Band-gap energy
- Eu2MnGe2S6O: 2.34 eV
- EuFe2As2: 0 eV